CrPS4 (C2) has a 2.0 eV energy gap. Another example is AgAsS2, with an energy gap of about 2.08 eV. EuErCuS3 is a semiconductor. Its energy gap is around 1.93 eV. KHfCuS3 has an energy gap of 1.7 eV. What is the energy gap of Pb5S2I6? It is around 1.8 eV. The energy gap of SnSe0.67S0.3I0.03 (0.97 eV) is narrower than that of Nd2S3 (2.65 eV). The energy gap of LaGaS2O is approximately 3.0 eV. Another example is Ce3Cl(SiS4)2, with an energy gap of around 2.77 eV. Cu2CdGeS3.2Se0.8 has a 1.88 eV energy gap.